Reported measurements

Q: What unit cell has been measured for P3N5 (Imm2, powder)?
A: c = 4.4 Å.

Task: give the experimental result for C6H9O4N (P21/c, 100 K).
Answer: unit cell 9.4 Å³ per atom

Q: What unit cell has been measured for AgH5C4N2 (P21/c, 293 K)?
A: 9.3 Å³ per atom.

Q: What unit cell has been measured for MgH2O2 (P-3m1)?
A: a = 3.15 Å, c = 4.77 Å, 8.2 Å³ per atom.

Q: What unit cell has been measured for Ce3Si2S8Cl (C2/c)?
A: 23.3 Å³ per atom.

Q: What unit cell has been measured for YbRh6P4 (P3)?
A: a = 6.97 Å, c = 3.67 Å.

Task: give the experimental result for Al2O3 (Pna21).
Answer: unit cell a = 4.83 Å, b = 8.31 Å, c = 8.94 Å, 9.0 Å³ per atom

Q: What unit cell has been measured for Li6UO6 (R-3)?
A: a = 8.38 Å, c = 7.38 Å.

Q: What unit cell has been measured for CsC10 (Im-3)?
A: a = 11.79 Å, 12.4 Å³ per atom.

Q: What unit cell has been measured for H8C3NCl (P21/c, 296 K)?
A: 9.4 Å³ per atom.

Q: What unit cell has been measured for MgP4Rh6 (P-6m2)?
A: a = 7.03 Å, c = 3.52 Å, 13.7 Å³ per atom.

Task: give the experimental result for Ni0.2Co0.8O (Fm-3m).
Answer: unit cell a = 4.24 Å